The band gap is 2.6 eV for Ni₃TeO₆, 1.2 eV for GdMnO₃, 3.17 eV for CuAl0.75Ga0.25O2, 1.7 eV for AgRhO₂, 4.82 eV for LaOI and 3.5 eV for BaSrZnWO₆.